The forbidden gap is 6.46 eV in Cs2NaLu0.995Ce0.005Br6, against 1.35 eV in Cs2WO1.3Cl4.7.

Cs2KBiCl6 is a wide-gap material. Its forbidden gap is about 3.35 eV.

Cs2SnCl5.11Br0.89's forbidden gap is around 4.42 eV.